What is the gap of Sr2GeSe4? It is 2.0 eV.

Eg(Sr2CuO3) = 1.5 eV.

Take the gap of Sr2Sb2S3O2 to be about 2.44 eV.

Sr2WO5 possesses a gap of 4.0 eV.

Consider SrCd2P2, which has a gap of around 1.29 eV.

What is the gap of SrPb3? It has none, as it is a metal.

The gap of SrSe (3.81 eV) is narrower than that of SrO (5.8 eV).

What is the gap of Sr2FeMoO6? It has none, as it is a metal.

Consider SrY2O4, which has a gap of around 6.1 eV.